Reported measurements

| composition | unit cell, measured |
|---|---|
| GdBO3 (P63/mmc) | a = 4.12 Å, c = 8.59 Å, 12.6 Å³ per atom |
| SnS0.34Se1.66 (P-3m1) | c = 6.08 Å |
| Fe2Mo3O8 (P63mc) | a = 5.78 Å, c = 10.06 Å, 11.2 Å³ per atom |
| In0.492Sn0.432Pd3.08 (I4/mmm) | a = 4.1 Å, c = 7.47 Å |
| ZrNCl (R-3m) | a = 3.6 Å, c = 27.67 Å |
| Pd0.85056Ag0.14944 (Fm-3m, film) | a = 3.93 Å |
| C11H9Br2O2 (C2/m, 100 K) | 11.2 Å³ per atom |
| Sr2NiO2Cu2Se2 (I4/mmm, powder, tetragonal Sr2Mn3Sb2O2 type, 300 K) | a = 4.03 Å, c = 18.41 Å |
| Fe2(SeO4)3 (P21/c) | a = 8.53 Å, b = 8.89 Å |
| Y6FeSb2 (P-62m) | a = 8.16 Å, c = 4.19 Å, 26.9 Å³ per atom |
| KCu2Se2 (Fmmm) | a = 5.65 Å, b = 5.68 Å, c = 13.64 Å, 21.9 Å³ per atom |
| BaMgTe2O7 (Ama2, 296 K) | a = 5.56 Å, b = 15.21 Å, c = 7.31 Å, 14.0 Å³ per atom |
| Os6C19SO19 (P-1) | 16.5 Å³ per atom |
| KZnH5C2P2O6 (P-1, 293 K) | 11.2 Å³ per atom |
| CuC4N10H10Br2 (P-1, 295 K) | 11.1 Å³ per atom |
| CeIrGe3 (I4mm, 300 K) | c = 10.02 Å |
| Zr0.85Cd0.15O2 (P42/nmc, nanostructure, 295 K) | a = 3.62 Å, c = 5.13 Å |
| GdNi5 (P6/mmm) | a = 4.91 Å |
| Pb0.941Ti0.059O1.059 (P4/nmm) | a = 3.97 Å, c = 4.98 Å |
| U2Rh2In (P4/mbm) | a = 7.55 Å |
| Bi9P2BrO18 (P21/c, 293 K) | 15.2 Å³ per atom |
| ThCrB4 (Pbam) | a = 6.06 Å, b = 11.71 Å, c = 3.64 Å |
| Sr2TaN3 (C2/c, powder) | a = 5.98 Å, b = 11.28 Å, c = 12.58 Å |
| Tl5SbO5 (Cmc21) | a = 10.74 Å, b = 11.78 Å, c = 13.58 Å, 19.5 Å³ per atom |